For manganese aluminum boride, the band gap is zero.

What is the band gap of holmium dodecaboride? It has none, as it is a metal.

What is the band gap of YSeBO2? It is about 3.45 eV.

For Pd3B, the band gap is zero.

Tungsten monoboride (WB) has no band gap: it is a metal.

Mg10Ir19B16 has a band gap of 0 eV. It is a metal.